In the laboratory, YNiSi (Pnma, powder) shows a unit cell of a = 6.865 Å, b = 4.154 Å, c = 7.201 Å.

In the laboratory, AgPd (Fm-3m) shows a unit cell of a = 3.982 Å.

In the laboratory, EuS2 (P21/c, 293 K) shows a unit cell of b = 3.955 Å.

According to lab measurements, LiZn (Fd-3m) has a unit cell of a = 6.222 Å, 15.05 Å³ per atom.

According to lab measurements, LiFeO2 (I41/amd, powder) has a unit cell of a = 4.047 Å, c = 8.749 Å.

In the laboratory, ErCoH8C6N6O4 (Cmcm, 225 K) shows a unit cell of a = 7.283 Å, b = 12.623 Å, c = 13.471 Å, 11.91 Å³ per atom.

According to lab measurements, C8H6NO (P-1, 295 K) has a unit cell of 9.50 Å³ per atom.

According to lab measurements, TbTiGe (P4/nmm, polycrystal, 295 K) has a unit cell of a = 4.059 Å, c = 7.667 Å.